composition	unit cell (experimental)
PuBi (Fm-3m)	a = 6.348 Å
Ag2MgCrF7 (Imma, powder)	a = 7.275 Å, b = 10.313 Å, c = 7.706 Å
CdC4N8H6S2 (P21/c, 295 K)	11.40 Å³ per atom
Ca5Si2CO11 (P21/c)	12.85 Å³ per atom
Na2Mn3Cl8 (R-3m)	a = 7.456 Å, c = 19.591 Å, 24.19 Å³ per atom
GdH3(CO2)3 (R3m, powder)	a = 10.48 Å, c = 3.989 Å
Rb4GeO4 (P21/c)	20.65 Å³ per atom
CaFe4Al8 (I4/mmm, 295 K)	a = 8.777 Å, c = 5.077 Å
BaPH2CO5 (C2/c, 120 K)	12.33 Å³ per atom
Ti2CoS4 (C2/m, powder)	c = 5.894 Å
CaSiO3 (P-1)	13.23 Å³ per atom
Y3Cu2Al7 (R-3m, polycrystal)	a = 5.49 Å, c = 25.412 Å
SrMn0.9Zn0.1Sb2 (Pnma, doped, orthorhombic Pnma)	a = 23.144 Å, b = 4.374 Å, c = 4.423 Å
Nd0.4Gd0.6AlO3 (Pnma, 295 K)	b = 7.47 Å
Tb3Co3Ga (Cmcm)	a = 4.109 Å, b = 10.07 Å, c = 13.07 Å
Cs2CoBr4 (Pnma, orthorhombic, Cs2CuCl4 type, Pnma setting, 300 K)	a = 10.19 Å, b = 7.73 Å, c = 13.51 Å
C9SBrNF5 (P21/c, 110 K)	14.10 Å³ per atom
Ti3InN (Pm-3m, powder)	a = 4.19 Å
PrGaGe (I41md, powder, LaPtSi-type tetragonal, 300 K)	a = 4.26 Å, c = 14.521 Å
C5H8BrIN2OS (P-1, 293 K)	a = 7.786 Å, b = 8.719 Å, c = 9.403 Å
Tl2TeO3 (Pban, 298 K)	a = 11.094 Å, b = 16.646 Å, c = 5.242 Å, 20.17 Å³ per atom
CoH7C6N2ClO3 (P21/c, 293 K)	10.84 Å³ per atom
LaCuS2 (P21/c)	20.86 Å³ per atom
BaEuTiFeO6 (Pm-3m, 295 K)	a = 3.94 Å
Ca4Si3H2O11 (Ama2, 296 K)	a = 20.581 Å, b = 10.324 Å, c = 9.105 Å, 12.09 Å³ per atom
Ba2MnMoO6 (Fm-3m, powder, 1.5 K)	a = 8.163 Å
BN (P63/mmc)	a = 2.504 Å, c = 6.66 Å
Tl2NiC4N4 (P21/c, 293 K)	18.55 Å³ per atom
SrCo2As2 (I4/mmm, ThCr2Si2-type body-centred tetragonal)	a = 3.947 Å, c = 11.773 Å
Ta1.6Zr0.4C0.963 (P-3m1)	c = 4.96 Å
C12H12Br4CuN2 (P-1, 120 K)	a = 6.244 Å, b = 7.459 Å, c = 9.59 Å
LiAlAs2O7 (C2, 293 K)	a = 6.583 Å, b = 8.007 Å, c = 4.635 Å